| Material | $E_g$ (eV) |
|---|---|
| Ge0.825Sn0.175 | 0.38 |
| Sr₂MnGe₂O₇ | 3.5 |
| CdGeP₂ | 1.8 |
| Tl₂GeS₃ | 2.3 |
| EuCdGeSe₄ | 2.25 |
| RbBiGeS₄ | 2.23 |